Table 3. Band gap of some solids
Material	E_g (eV)
Pb₅Ge₃O₁₁	3.2
Si₂Al₄O₄N₄	5.0
Sr₂GaSbO₆	3.83
ScV0.6P0.4O4	3.2
Mg₃Pb₃TeP₂O₁₄	4.96
YNbO₄	4.4
Ga1.2In0.8O3	3.82
Mn₂V₂O₇	1.75
BaTa₂O₆	4.1
LaVO₃	1.1